Measured properties

composition & method & standard entropy [J/(mol K)] \\
\hline
K2U(MoO5)2 (P21/c, powder, 298.15 K) & experiment & 390 \\
NiO (R-3m, 298.15 K) & experiment & 38 \\
K2UO4 (I4/mmm, 298.15 K) & experiment & 210 \\
Yb2O3 (Ia-3, 298.15 K) & experiment & 133 \\
Cu3(CO3)2(OH)2 (P21/c, 298.15 K) & experiment & 254 \\
RuS2 (Pa-3, powder, 298.15 K) & experiment & 56 \\
Pt (Fm-3m, 298.15 K) & experiment & 42 \\
AgIO3 (Pca21, 298.15 K) & experiment & 149 \\
Ca3Fe2Si3O12 (Ia-3d, 298.15 K) & experiment & 316 \\
CsHF2 (I4/mcm, 298.15 K) & experiment & 135 \\
Sr2CoMoO6 (I4/m, 298.15 K) & experiment & 244 \\
Sr (Fm-3m, 298.15 K) & experiment & 55 \\